Researchers measured NaAuI4O12 (P21/c, 293 K) and found that its unit cell is 15.13 Å³ per atom.
When C5H3O2N2I (P21/c, 298 K) is measured, the unit cell is 13.36 Å³ per atom.
Researchers measured CuCoO2 (R-3m, 3-layer polytype, powder) and found that its unit cell is a = 2.85 Å, c = 16.92 Å.
When C7H6N4S3 (P-1, 100 K) is measured, the unit cell is 12.04 Å³ per atom.
Researchers measured LuCo3B2 (P6/mmm) and found that its unit cell is a = 4.959 Å, c = 3.035 Å, 10.77 Å³ per atom.
When NdN (Fm-3m) is measured, the unit cell is a = 5.151 Å, 17.08 Å³ per atom.
Researchers measured BaCr2O7 (C2/c) and found that its unit cell is 16.02 Å³ per atom.
Researchers measured Er2Te2S2O13 (P-1, 100 K) and found that its unit cell is 14.58 Å³ per atom.
Researchers measured V3Sn (P63/mmc) and found that its unit cell is a = 5.694 Å, c = 4.555 Å, 15.99 Å³ per atom.
When CdSnP2 (I-42d) is measured, the unit cell is a = 5.9 Å, c = 11.513 Å.
Researchers measured HfTaTiWZrC5 (Fm-3m, ceramic, rock-salt high-entropy carbide) and found that its unit cell is a = 4.502 Å.
Researchers measured NaNi0.5Sn1.5O4 (Pnma, 298 K) and found that its unit cell is a = 9.397 Å, b = 3.1 Å, c = 11.104 Å.
When La2NiRuO6 (P21/c, powder) is measured, the unit cell is a = 5.564 Å, b = 5.596 Å.
When GeBi6Te10 (R-3m, powder, 300 K) is measured, the unit cell is a = 4.357 Å, c = 101.918 Å.
When LiSrCoF6 (P21/c, powder) is measured, the unit cell is a = 5.275 Å.
When Ge0.6Sn0.4Sb2Te4 (R-3m, 21R layered trigonal, hexagonal setting) is measured, the unit cell is a = 4.264 Å, c = 41.346 Å.
Researchers measured Co2Ni (Fm-3m) and found that its unit cell is a = 3.544 Å.
Researchers measured Cu0.92Co0.08MnSb (F-43m, half-Heusler C1b, 300 K) and found that its unit cell is a = 6.091 Å.
Researchers measured NbCr2 (Fd-3m) and found that its unit cell is a = 6.99 Å.
Researchers measured Gd6FeBi2 (P-62m, 230 K) and found that its unit cell is a = 8.351 Å, c = 4.234 Å, 28.42 Å³ per atom.
When Li4WO5 (Fm-3m) is measured, the unit cell is a = 4.15 Å.
Researchers measured PdSeO4 (C2/c) and found that its unit cell is a = 8.171 Å, b = 5.286 Å, c = 8.115 Å.
When Ho2Ni2Sn (P4/mbm) is measured, the unit cell is a = 7.293 Å.
Researchers measured LaIn2Pd (Cmcm) and found that its unit cell is a = 4.638 Å, b = 10.743 Å, c = 7.464 Å, 23.24 Å³ per atom.